CsCu5S3
Gap: 1.41 eV

Li2CuMo2O8
Gap: 1.54 eV

CuGaSe2
Gap: 1.68 eV

Ag3CuS2
Gap: 1.05 eV